Measurements on SmSbTe (P4/nmm, tetragonal PbFCl-type (ZrSiS family), calorimetric) yield a Debye temperature of 232.1 K.

Measurements on UN (Fm-3m, polycrystal, elastic) yield a Debye temperature of 373 K.